| Crystal | Eg (eV) |
|---|---|
| lithium metagallate (LiGaO2) | 5.6 |
| Cu0.645Ga0.615Ge0.38S2 | 2.28 |
| GaAs0.2Sb0.8 | 0.68 |
| MnGa4 | 0 |